LaS3Y is known to have a bandgap of 2.0 eV. YHg3 is metallic, so its bandgap is 0 eV. For YFe2Ge2, the bandgap is zero. Re2Y has no bandgap: it is a metal. Consider Cu3YS3, which has a bandgap of 1.78 eV. Al2Y is a metal (Eg = 0 eV). YGa5Co is a metal (Eg = 0 eV). B12Y is a metallic conductor, and has no bandgap. Strontium yttrate (SrY2O4) possesses a bandgap of approximately 6.1 eV. YMo6S8 is a metallic conductor, and has no bandgap.